Take the gap of Tl2O3 to be 1.4 eV. It takes 1.35 eV to lift an electron across the gap of YbMnO3.